Experiments find that Eu3Ag2 (P4/mbm) has a unit cell of a = 8.46 Å, c = 4.51 Å, 32.3 Å³ per atom.

Experiments find that LaEuI4 (C2/c) has a unit cell of 38.2 Å³ per atom.

Experiments find that FeSe0.5Te0.5 (P4/nmm, tetragonal PbO-type) has a unit cell of a = 3.79 Å, c = 5.96 Å.

Experiments find that C10H9ClN2O (P-1, 294 K) has a unit cell of 10.5 Å³ per atom.

Experiments find that As2SO6 (P21212) has a unit cell of a = 4.63 Å, b = 11.5 Å, c = 4.78 Å, 14.1 Å³ per atom.

Experiments find that C2H3N (P21/c, 201 K) has a unit cell of a = 4.1 Å, b = 8.24 Å, c = 7.97 Å.

Experiment gives Fe1.942P0.035O3 (R-3c) a unit cell of a = 5.03 Å, c = 13.76 Å.

Experiments find that Mn0.3Fe0.7NiGe (P63/mmc, 300 K) has a unit cell of a = 4.06 Å, c = 5.16 Å.

Experiment gives Dy5Rh2In4 (Pbam, polycrystal, 295 K) a unit cell of c = 3.61 Å.

Experiment gives Rb2NaCrF6 (Fm-3m) a unit cell of a = 8.42 Å, 14.9 Å³ per atom.

Experiment gives Ba2CrNbO6 (Fm-3m, powder) a unit cell of a = 8.05 Å.

Experiments find that Lu2O3 (Ia-3, powder) has a unit cell of a = 10.39 Å.

Experiments find that Na3GdB2O6 (P21/c, 293 K) has a unit cell of 12.0 Å³ per atom.

Experiments find that Pb3C4O3N18H4 (Cc, 296 K) has a unit cell of 12.2 Å³ per atom.

Experiment gives Ir2Sn3Te3 (R-3, powder, 295 K) a unit cell of a = 13.19 Å, c = 16.17 Å.

Experiment gives C8H7BrO2 (P-1, 173 K) a unit cell of 10.7 Å³ per atom.

Experiment gives La2C(NO)2 (I4/mmm, powder) a unit cell of a = 4.1 Å, c = 12.33 Å.

Experiment gives Gd3OsO7 (Pna21) a unit cell of a = 14.74 Å, b = 7.39 Å, c = 10.65 Å, 13.2 Å³ per atom.

Experiment gives C12H2AgCl2N4 (P2/c, 110 K) a unit cell of 13.0 Å³ per atom.

Experiment gives RbTaO3 (C2/m) a unit cell of a = 9.59 Å, b = 8.51 Å, c = 8.13 Å.

Experiment gives Y2Mn2O7 (Fd-3m) a unit cell of a = 9.9 Å, 11.0 Å³ per atom.

Experiments find that Hf4.1Fe0.9P (P4/mcc) has a unit cell of a = 6.42 Å.

Experiment gives Tl2TeO3 (Pban, 298 K) a unit cell of a = 11.09 Å, b = 16.65 Å, c = 5.24 Å, 20.2 Å³ per atom.

Experiments find that TaCu3Se4 (P-43m, powder) has a unit cell of a = 5.65 Å.

Experiment gives Nb0.3Ta0.7Se2 (P63/mmc) a unit cell of a = 3.44 Å, c = 12.67 Å.

Experiment gives LiCu2Ge (Fm-3m) a unit cell of a = 5.89 Å, 12.8 Å³ per atom.

Experiment gives MoTe2 (Pmn21, orthorhombic Td) a unit cell of a = 3.47 Å, b = 6.31 Å, c = 13.86 Å.

Experiment gives C5H2NS (P21/c, 293 K) a unit cell of 12.9 Å³ per atom.

Experiments find that NaTmS2 (R-3m) has a unit cell of a = 3.92 Å, c = 19.77 Å.

Experiments find that DyCuSi (P6/mmm) has a unit cell of c = 3.71 Å.

Experiments find that CH3O2N4 (C2/m, 173 K) has a unit cell of 9.5 Å³ per atom.

Experiments find that BaIr2P2 (I4/mmm, ceramic, ThCr2Si2-type tetragonal, 300 K) has a unit cell of a = 3.95 Å, c = 12.57 Å.